Copper monoiodide (E_g = 3.0 eV) is a semiconductor. Dicopper telluride (Cu2Te) is characterized by a band gap of 1.04 eV. ZnCu1.6Ag0.4SnSe4 has a 0.95 eV band gap. With a band gap of 2.95 eV, Sr2ScO3CuSe is a semiconductor. What is the band gap of CuTeBr? It is 1.4 eV. The accepted value for the band gap of YCuOSe is 2.58 eV.